| Crystal | Band gap (eV) |
|---|---|
| Y4S3(Si2O7) | 3.6 |
| Ba3LaNb3O12 | 4.07 |
| Sr2PbO4 | 1.75 |
| Y3Ga5O12 | 6.6 |